$E_g$(Lu0.5Pr0.5VO4) = 3.21 eV. Consider Co(SbO3)2, which has a band gap of 1.82 eV. Yttrium orthosilicate (Y2SiO5) is known to have a band gap of 6.69 eV. Rb2HC3N3O3 is characterized by a band gap of about 4.96 eV. For TaAgSe2O7, the band gap is approximately 3.55 eV. How wide is the band gap in Sr3Ti2O7? It's 3.2 eV. For zirconia (ZrO2), the band gap is around 5.8 eV. How wide is the band gap in Zn3Pb3TeV2O14? It's 3.68 eV. Manganese(II) pyrovanadate ($E_g$ = 1.75 eV) is a semiconductor. What is the band gap of PbTa2V2O11? It is approximately 2.24 eV.